## GeSe (Pnma)
Experimental results
unit cell: a = 10.79 Å, b = 3.82 Å, c = 4.38 Å, 22.57 Å³ per atom

## C4H2NO (P21/c, 173 K)
Experimental results
unit cell: 10.21 Å³ per atom

## Lu2Ir3Si5 (Ibam, powder, orthorhombic U2Co3Si5 type, Ibam setting, 300 K)
Experimental results
unit cell: a = 9.915 Å, b = 11.287 Å, c = 5.722 Å

## HfS2 (P-3m1, CdI2-type layered hexagonal)
Experimental results
unit cell: c = 5.862 Å

## CH5O4N3 (P21/c, 100 K)
Experimental results
unit cell: 9.01 Å³ per atom

## Th2N2Se (P-3m1)
Experimental results
unit cell: a = 4.029 Å, c = 7.156 Å

## BaZnC2N4 (Pbca, 293 K)
Experimental results
unit cell: a = 6.856 Å, b = 11.953 Å, c = 11.945 Å, 15.29 Å³ per atom

## SbHSF10 (P21/c, 130 K)
Experimental results
unit cell: 13.96 Å³ per atom